compound, source, value [K]
"SnPSe3 (P21/c): Ferroelectric ordering temperature of unchanged SnPSe3 (no Se replaced by S), the selenide end of the Sn2P2(S,Se)6 solid solution", lab-measured, 193
"TiAu (Pmma, polycrystal): Antiferromagnetic Néel temperature under 15.0 GPa of quasi-hydrostatic pressure (30.7 K at 2.2 GPa in the same sample)", lab-measured, 25.9